The accepted value for the bandgap of Cs2NaLa0.995Ce0.005Br6 is around 5.95 eV.

NaBiMoWO8 is known to have a bandgap of approximately 3.24 eV.